It takes around 2.7 eV to lift an electron across the energy gap of CeTi₂O₆.

What is the energy gap of Ti0.995V0.005O2? It is 3.21 eV.

Take the energy gap of barium bismuth titanate to be 3.3 eV.

The energy gap is 3.3 eV in Ba₂ZrTiO₆, against 2.45 eV in Rb1.56Ni0.78Ti7.22O16.

Zr0.2Ti0.8S3 is known to have an energy gap of 1.19 eV.

The energy gap of PbHg₃Ti₄O₁₂ is around 2.12 eV.

It takes 0.1 eV to lift an electron across the energy gap of Hf0.3Ti0.7Se2.

The energy gap of Rb₃Ti₃P₅O₂₀ is 3.54 eV.

Titanium(III) nitride is a metal (E_g = 0 eV).